It takes around 2.08 eV to lift an electron across the bandgap of CsPbPSe4. The valence and conduction bands of cesium antimony chloride are separated by approximately 3.0 eV. With a bandgap of about 2.72 eV, Cs2Ag2SnS4 is a semiconductor. The conduction band of Cs2SnI2Cl2 lies 2.62 eV above its valence band. Another example is Cs3Bi1.2Sb0.8Br9, with a bandgap of about 2.47 eV. Cesium sodium iron chloride (Cs2NaFeCl6)'s bandgap is 2.07 eV. Going from CsZnLaTe3 to Cs2AgF4, the bandgap rises from 2.12 eV to 2.2 eV. Take the bandgap of Cs2Sn2S6 to be 2.44 eV. The conduction band of CsCu5Se3 lies 1.4 eV above its valence band.